The energy gap is 0.27 eV for Mg3Sb1.4Bi0.6, 3.27 eV for Rb7Sb3Cl16, 0.3 eV for ruthenium diantimonide and 1.16 eV for Al0.4Ga0.6Sb.